Bi2GaNbO7 has a 2.75 eV band gap.

NbSn2 has a band gap of 0 eV. It is a metal.

OsNb3 is a metal ($E_g$ = 0 eV).

Strontium iron niobate (Sr2FeNbO6) ($E_g$ = 2.06 eV) is a semiconductor.

Lu3NbO7 is known to have a band gap of around 3.8 eV.

For NbN0.8, the band gap is zero.